| Material | E_g (eV) |
|---|---|
| dicalcium cuprate (Ca2CuO3) | 1.7 |
| BiOBr0.625I0.375 | 1.84 |